Values from experiment

composition	resistivity (experimental) [μΩ cm]
Ti (P63/mmc, 293 K)	42
Fe3Se4 (C2/m, polycrystal, 300 K)	700